Band gap
- Zr5Ge3: 0 eV
- RhZr2: 0 eV
- Ba2ZrTiO6: 3.3 eV
- Zr4Pd2O: 0 eV
- GeZr3: 0 eV
- Ti0.25Zr0.75: 0 eV
- NiZr: 0 eV
- Zr3Bi: 0 eV
- ZrZn2: 0 eV
- BaZr0.5Sn0.5O3: 4.2 eV